The band gap is 2.41 eV for Li₂PbGeS₄, 3.97 eV for LiNb0.55Ta0.45O3, 1.0 eV for Li₃Sb (hexagonal), 4.7 eV for LiTaO₃, 2.5 eV for Li₂CdGeSe₄ and 0 eV for CaLiAu.